ScV0.6P0.4O4 is a wide-gap material with a band gap of about 3.2 eV.

V3Re7 is a metal, with no band gap.